| Material | Gap (eV) |
|---|---|
| Tl4PbTe3 | 0.19 |
| PbTa4O11 | 3.8 |
| Ga4Pb4GeS12 | 2.35 |
| Ag2PbGeS4 | 1.68 |
| lead bismuth niobate | 2.88 |
| Sr1.31Pb0.69GeSe4 | 1.65 |